Band-gap energy
- Ba₂As₂S₅: 2.02 eV
- UAsTe: 0 eV
- InAs0.66P0.34: 0.7 eV
- In0.91Ga0.09As: 0.47 eV
- As0.19P0.81: 0.2 eV
- NaSnAs: 0.65 eV
- RbEr₂AsS₇: 2.42 eV
- In0.82Ga0.18As: 0.54 eV
- EuFe₂As₂: 0 eV
- AsI₃(S₈)₃: 2.31 eV